The band gap in CaI₂ amounts to around 6.0 eV.

SbI₃'s band gap is 2.3 eV.

E_g(HgI₂ (tetragonal)) = 2.13 eV.

Tl₄PbI₆ is a semiconductor. Its band gap is 2.35 eV.